LaFeAsO (P4/nmm, powder) | experimental | unit cell a = 4.039 Å, c = 8.751 Å
H19C6NO3 (P21/c, 200 K) | experimental | unit cell 8.46 Å³ per atom
Nb5Ga3 (I4/mcm) | experimental | unit cell a = 10.301 Å, c = 5.06 Å, 16.78 Å³ per atom
Ba2Zn3As2O2 (I4/mmm) | experimental | unit cell c = 19.713 Å
CsSmMnSe3 (Cmcm, 153 K) | experimental | unit cell a = 4.262 Å, b = 15.715 Å, c = 11.223 Å, 31.32 Å³ per atom
CsZr2AlP4O16 (Pbcm, 293 K) | experimental | unit cell a = 8.742 Å, b = 9.403 Å, c = 17.979 Å, 15.39 Å³ per atom
Ca4LaB3O10 (Cm, powder, 295 K) | experimental | unit cell a = 8.166 Å, b = 16.076 Å, c = 3.631 Å
AgMo6Br13 (P-1) | experimental | unit cell 26.92 Å³ per atom
Rb3Ge2Br7 (P21/c) | experimental | unit cell 34.77 Å³ per atom
FeClO (Pmmn) | experimental | unit cell a = 3.3 Å, b = 3.75 Å, c = 7.95 Å, 16.40 Å³ per atom
Y2(CuNi)5 (P6/mmm) | experimental | unit cell a = 4.94 Å, c = 4.003 Å
U2Co21B6 (Fm-3m) | experimental | unit cell a = 10.575 Å, 10.19 Å³ per atom
BiI (C2/m) | experimental | unit cell 39.78 Å³ per atom
LuV4O8 (P21/c, powder, alpha, monoclinic, CaFe2O4-related, P12_1/n1 setting, 295 K) | experimental | unit cell a = 9.06 Å, b = 10.616 Å, c = 5.764 Å
BaCd2As2 (P-3m1, powder) | experimental | unit cell a = 4.492 Å, c = 7.689 Å
C3H10O4N2Cl2 (P-1, 100 K) | experimental | unit cell 9.76 Å³ per atom
MnSbPd2 (Fm-3m, polycrystal) | experimental | unit cell a = 6.424 Å
Na0.99TiO2 (R-3m) | experimental | unit cell a = 3.045 Å, c = 16.262 Å
Cu0.08Zn0.92Cr2Se4 (Fd-3m, 295 K) | experimental | unit cell a = 10.487 Å
YCuOSe (P4/nmm, powder, tetragonal layered LaCuOS-type) | experimental | unit cell a = 3.879 Å, c = 8.731 Å
RbYTe2 (P63/mmc) | experimental | unit cell a = 4.43 Å, c = 17.29 Å
Sb2O3 (Pccn) | experimental | unit cell a = 4.911 Å, b = 12.464 Å, c = 5.412 Å, 16.56 Å³ per atom
RbCSN (Pbcm) | experimental | unit cell a = 6.837 Å, b = 6.886 Å, c = 8.01 Å
C8H12Cl6N6O2Sn (P-1, 295 K) | experimental | unit cell 12.55 Å³ per atom